NdAl4Ge2Au is a metal (E_g = 0 eV).

Lu(FeGe)2 is a metal (E_g = 0 eV).